Table 3. Band gap of some solids
Material	Eg (eV)
FePSe₃	1.3
BaSe	3.7
CuGa0.75In0.25Se2	1.46
Tl₂Hg₃Se₄	1.57
Li₂MnSnSe₄	2.03
TlSbSe₂	0.82
Li₂CdGeSe₄	2.5
MnPSe₃	2.27
Sb₂Se₃	1.2
Eu₄O₄Se₃	1.26